Table 8. Band gap of some solids
Material	E_g (eV)
Na₈Sn₂(Ge₂S₆)₂	2.06
NaHfCuSe₃	1.3
NaYbSe₂	1.9
NaHfCuS₃	1.5
Na₃PS₄	4.05
Na₂Ta₄O₁₁	4.3
NaLiZnS₂	3.41
NaMnPO₄	5.18
NaBiO₃	2.6
Na₃Sn₂ClF₆	3.88